| formula | band gap [eV], measured |
|---|---|
| SnO2 (P42/mnm, optical, 300 K) | 3.6 |
| Sn2S3 (Pnma, powder, optical measurement) | 1.1 |
| Zr3N4 (Pnma, optical absorption) | 1.8 |
| Y0.92Dy0.05K0.03VO4 (I41/amd, optical absorption / diffuse reflectance) | 3.6 |
| NiI2 (P-3m1, film, 1 layer, scanning tunnelling spectroscopy, 5 K) | 1.6 |
| Cu2Sn0.5Si0.5S3 (Cc) | 1.4 |
| Bi2Te3 (R-3m, optical absorption edge, 300 K) | 0.2 |
| Cd2P3Cl (C2/c, powder) | 1.9 |
| CuGa0.29In0.71Se2 (I-42d, absorption edge from reflectance and transmittance) | 1.2 |
| Zn0.95Cu0.05O (P63mc, nanostructure, UV-vis absorption) | 3.2 |
| LaTaON2 (C2/m, powder, diffuse reflectance) | 2.0 |
| Y1.5In0.5O3 (Ia-3, film, UV-vis transmission) | 4.7 |
| Ba3In2Cu2S2O5 (I4/mmm, powder, diffuse reflectance) | 1.8 |
| WS2 (P63/mmc, layered van der Waals crystal, ionic liquid-gated ambipolar transistor transfer curves, 300 K) | 1.4 |
| NaHfCuS3 (Pnma, powder, diffuse reflectance) | 1.5 |
| SnTe(PbSe)4 (Fm-3m, handbook value, 300 K) | 0.1 |
| GaAs (F-43m, photoluminescence, 2 K) | 1.5 |
| Cd(LuS2)2 (Fd-3m, powder, optical, 300 K) | 2.5 |
| Co2GeO4 (Fd-3m, diffuse reflectance) | 3.2 |
| PbBi2Te4 (R-3m, an indirect gap, at 17 K, by angle-resolved photoemission, on a single crystal) | 0.2 |
| CaMgSi (Pnma, photoemission) | 0.3 |
| Mg2.95Na0.01Sb2 (P-3m1, FTIR optical absorption edge, 295 K) | 0.5 |
| TmV2BiO8 (I41/amd, diffuse reflectance) | 2.6 |
| ZnO (P63mc, film, optical transmission, 300 K) | 3.4 |
| CdFe2O4 (Fd-3m, 130 nm, optical absorption) | 1.9 |
| CdHgC4(SN)4 (I-4) | 3.3 |
| Sr2ScO3F (I4/mmm, powder, K2MgF4-type layered perovskite, diffuse reflectance spectroscopy) | 5.4 |
| Ga2O3 (R-3c, film, alpha, rhombohedral (corundum type), UV-vis transmittance) | 5.2 |
| Bi0.86Sb0.14 (R-3m, fit to thermopower against temperature) | 0.029 |
| GaAs0.45Sb0.55 (F-43m, photoluminescence peak, 77 K) | 0.8 |
| AlN (P63mc, film, (10-10) face, photoluminescence free-exciton peak plus 74 meV binding energy, 300 K) | 6.0 |
| Mg2Ge0.2Si0.8 (Fm-3m, intrinsic resistivity against temperature) | 0.8 |